With a band gap of 1.7 eV, PbO2 is a semiconductor. Pb3P2S8 (Eg = 2.4 eV) is a semiconductor. For Pb5Ge3O11, the band gap is 3.2 eV. How wide is the band gap in Pb14As6S23? It's 1.38 eV. PbTb2Te4 is a narrow-gap material with a band gap of 0.49 eV. For PbBiO2Cl, the band gap is around 2.55 eV.